| Crystal | Forbidden gap (eV) |
|---|---|
| Ag2PbSiS4 | 1.87 |
| Ag2S (monoclinic) | 1.0 |
| Ag2F | 0 |
| KAgCdS2 | 1.92 |
| CrAg(PS3)2 | 1.32 |
| Ag2HgSnS4 | 1.38 |